Band gap
- LiMgVO4: 3.43 eV
- VO2: 0.65 eV